[measured] NaCu3Ru4O12 (Im-3, a Pauli paramagnet): magnetic order = none
[measured] YbBi2ClO4 (P4/mmm, at low temperature): magnetic order = antiferromagnetic
[measured] FeS (P4/nmm, at 10 K, by neutron diffraction, on a powder): magnetic order = none
[measured] SmN (Fm-3m, with spin and orbital moments that nearly cancel, by SQUID magnetometry, on a film, at low temperature): magnetic order = ferromagnetic
[measured] EuAuMg (Pnma, orthorhombic TiNiSi type): magnetic order = ferromagnetic
[measured] CoFeP (Pnma, from the magnetisation): magnetic order = ferromagnetic
[measured] Co2Si2U (I4/mmm, of the U moments, at low temperature, for U): magnetic order = antiferromagnetic
[measured] Pr2CuO4 (I4/mmm, of the Cu moments, down to 1.5 K, by neutron scattering, on a polycrystal and a single crystal, for Cu): magnetic order = antiferromagnetic
[measured] LaCo2Ge2 (I4/mmm, by magnetisation, on a single crystal): magnetic order = none
[measured] CrGa2Sb2 (Iba2, ceramic, orthorhombic Iba2): magnetic order = ferromagnetic
[measured] CeRh (Cmcm): magnetic order = none
[measured] DyB2C2 (P4/mbm, at low temperature): magnetic order = antiferromagnetic
[measured] DyMgSn (I4/mmm, in an incommensurate, modulated pattern, by neutron diffraction, on a powder): magnetic order = antiferromagnetic
[measured] LaTmS3 (Pnma, down to 2 K, by magnetic susceptibility, on a powder): magnetic order = none
[measured] AlVFe2 (Fm-3m): magnetic order = none
[measured] GdPdBi (F-43m, down to 1.7 K, by magnetic susceptibility, on a polycrystal): magnetic order = antiferromagnetic